Take the forbidden gap of Rb4Pb(PSe4)2 to be 2.22 eV. The valence and conduction bands of rubidium hydride are separated by 4.91 eV. Another example is RbPb2Cl5, with a forbidden gap of 4.83 eV. The conduction band of Rb2Hg6S7 lies around 1.55 eV above its valence band.